Take the band gap of BiB2O4(OH) to be about 4.28 eV.

For bismuth selenide bromide, Eg = 1.5 eV.